The accepted value for the energy gap of ZnGeP2 is 2.2 eV.

With an energy gap of around 1.65 eV, GeS is a semiconductor.

CeFeGe3 has no energy gap: it is a metal.

The energy gap of GeIrZr is 0 eV, as it is metallic.